Table 8. Bandgap of some solids
Material	Eg (eV)
Na2HC3N3O3	5.06
Cr7C3	0